| Material | Eg (eV) |
|---|---|
| SrSn0.8Al0.2O3 | 4.0 |
| yttrium manganate (YMnO3) | 1.28 |
| Sr0.97La0.03TiO3 | 3.12 |
| trinickel tellurate (Ni3TeO6) | 2.6 |
| gadolinium ferrite (GdFeO3) | 2.21 |
| lanthanum orthovanadate (LaVO4) | 3.5 |